Take the band gap of MoSe2 to be approximately 1.1 eV. LiAsSe2 and Li5GaSe4 have band gaps of 1.06 and 3.2 eV, respectively. What is the band gap of TlGaSe2? It is around 1.93 eV. The accepted value for the band gap of Se (hexagonal) is 1.8 eV. Sn2SbSe2I3 is characterized by a band gap of approximately 1.22 eV.